Ba₃Ta₂Se₉
Band gap: 1.6 eV

Rb₆Ta₄S₂₅
Band gap: 2.35 eV